Sb2Se1.5Te1.5 is a narrow-gap material with an energy gap of 0.09 eV. The energy gap is 2.52 eV in Zn0.25Mn0.75Ga2Se4, against 2.03 eV in Li2MnSnSe4. Consider Sb0.4Bi0.6SeI, which has an energy gap of 1.34 eV.